Laboratory data

## Au2Se2O7 (Pba2)
Measured results
unit cell: a = 6.592 Å, b = 11.837 Å, c = 3.998 Å, 14.18 Å³ per atom

## Sr3CrN4 (Pbca, 293 K)
Measured results
unit cell: a = 9.565 Å, b = 11.168 Å, c = 10.197 Å, 17.02 Å³ per atom

## TiFe2O5 (Cmcm)
Measured results
unit cell: a = 3.73 Å, b = 9.796 Å, c = 9.98 Å

## Eu2SiO4 (Pnma)
Measured results
unit cell: a = 7.137 Å, b = 5.665 Å, c = 9.767 Å, 14.10 Å³ per atom

## RbReSO3 (P21/c)
Measured results
unit cell: 21.66 Å³ per atom

## Sr2.71La0.29Sn0.77Bi2.23Se8 (Pnma, orthorhombic Sr3GeSb2Se8 type, Pnma setting, 293 K)
Measured results
unit cell: a = 13.047 Å, b = 4.262 Å, c = 29.22 Å

## CaB6 (Pm-3m)
Measured results
unit cell: a = 4.151 Å

## Pr2CuO4 (I4/mmm, powder, 298 K)
Measured results
unit cell: a = 3.961 Å, c = 12.22 Å